Measured properties

Q: What highest zone-centre phonon has been measured for Ba2SiO4 (Pnma, powder)?
A: 910 cm⁻¹.

Q: What highest zone-centre phonon has been measured for Bi2Se2Te (R-3m, rhombohedral tetradymite, mixed Se/Te outer layers)?
A: 165 cm⁻¹.

Task: give the experimental result for NiWO4 (P2/c, powder).
Answer: highest zone-centre phonon 887 cm⁻¹

Task: give the experimental result for KAgF3 (Pnma, powder, 123 K).
Answer: highest zone-centre phonon 464 cm⁻¹

Q: What highest zone-centre phonon has been measured for CaSi2(BO4)2 (Pnma)?
A: 1175 cm⁻¹.

Task: give the experimental result for NaBr (Fm-3m, film).
Answer: highest zone-centre phonon 135 cm⁻¹

Task: give the experimental result for LiBr0.4Cl0.6 (Fm-3m, film, 295 K).
Answer: highest zone-centre phonon 181 cm⁻¹

Q: What highest zone-centre phonon has been measured for RbCdCO3F (P-6m2, powder)?
A: 1442 cm⁻¹.

Task: give the experimental result for YPO4 (I41/amd, 295 K).
Answer: highest zone-centre phonon 1056 cm⁻¹

Q: What highest zone-centre phonon has been measured for Ge0.95Sn0.05 (Fd-3m, diamond cubic, biaxially strained, 300 K)?
A: 297 cm⁻¹.

Q: What highest zone-centre phonon has been measured for In2FeS4 (Fd-3m)?
A: 370 cm⁻¹.

Task: give the experimental result for Cr2S3 (R-3, nanostructure).
Answer: highest zone-centre phonon 364 cm⁻¹

Q: What highest zone-centre phonon has been measured for Hg0.8Cd0.2Te (F-43m, 30 K)?
A: 153.7 cm⁻¹.

Task: give the experimental result for LaVO4 (P21/c, powder, monoclinic monazite, 300 K).
Answer: highest zone-centre phonon 874.1 cm⁻¹

Q: What highest zone-centre phonon has been measured for PbSO4 (Pnma)?
A: 1157 cm⁻¹.

Q: What highest zone-centre phonon has been measured for CaMg(CO3)2 (R-3, 295 K)?
A: 1441 cm⁻¹.

Task: give the experimental result for Ca4CN4 (Pnma, powder).
Answer: highest zone-centre phonon 1986 cm⁻¹

Task: give the experimental result for NaAlH2CO5 (Imma, powder).
Answer: highest zone-centre phonon 3280 cm⁻¹

Task: give the experimental result for SrO (Fm-3m).
Answer: highest zone-centre phonon 224 cm⁻¹

Task: give the experimental result for Ca(FeO2)2 (Pnma, 300 K).
Answer: highest zone-centre phonon 654 cm⁻¹

Q: What highest zone-centre phonon has been measured for KCdCO3F (P-6c2, the peak of a broad band, by infrared spectroscopy, on a powder in KBr)?
A: 1432 cm⁻¹.

Q: What highest zone-centre phonon has been measured for Ga2O3 (R-3c, film, corundum)?
A: 686.7 cm⁻¹.

Task: give the experimental result for LiTiCrO4 (Fd-3m).
Answer: highest zone-centre phonon 665 cm⁻¹

Task: give the experimental result for C10H10N18O8 (P21/c).
Answer: highest zone-centre phonon 3379 cm⁻¹

Task: give the experimental result for P (Cmce, few layer, black phosphorus).
Answer: highest zone-centre phonon 465 cm⁻¹

Task: give the experimental result for BN (P63/mmc, powder, hexagonal layered (h-BN)).
Answer: highest zone-centre phonon 1365 cm⁻¹

Task: give the experimental result for HoPO4 (I41/amd).
Answer: highest zone-centre phonon 1057 cm⁻¹

Q: What highest zone-centre phonon has been measured for AgCN (R3m, powder)?
A: 2164 cm⁻¹.

Q: What highest zone-centre phonon has been measured for Co0.8Zn0.2Fe2O4 (Fd-3m)?
A: 686 cm⁻¹.

Q: What highest zone-centre phonon has been measured for GaTe (C2/m, monoclinic)?
A: 283.8 cm⁻¹.

Task: give the experimental result for KO2 (I4/mmm, 300 K).
Answer: highest zone-centre phonon 1141 cm⁻¹

Task: give the experimental result for K4ZnP2 (R-3m, powder).
Answer: highest zone-centre phonon 415 cm⁻¹